What is the bandgap of uranium mononitride? It has none, as it is a metal. What is the bandgap of uranium(VI) oxide (UO3)? It is 2.3 eV.